Reported measurements

| formula | unit cell, measured |
|---|---|
| UO2F2 (R-3m) | a = 4.206 Å, c = 15.692 Å, 16.03 Å³ per atom |
| BaMnVF7 (C2/c, powder) | a = 13.764 Å, b = 5.355 Å, c = 14.778 Å |
| TaAlRu2 (Fm-3m, powder) | a = 6.13 Å |
| Ge (Fd-3m, 298 K) | a = 5.657 Å, 22.64 Å³ per atom |
| Ba0.97La0.03SnO3 (Pm-3m) | a = 4.118 Å |
| Ru0.962Co0.038Ge (P213, doped, B20 cubic, 293 K) | a = 4.833 Å |
| SnCCo3 (Pm-3m) | a = 3.805 Å |
| Er6OsTe2 (P-62m, powder) | c = 4.112 Å |
| P2H10S4N2O (Pbam) | a = 8.079 Å, b = 14.337 Å, c = 8.681 Å, 13.23 Å³ per atom |
| H2CN (P21/c, 293 K) | 9.03 Å³ per atom |
| Ce0.98La0.02O1.99 (Fm-3m) | a = 5.419 Å |
| Zr2InC (P63/mmc, powder) | a = 3.349 Å |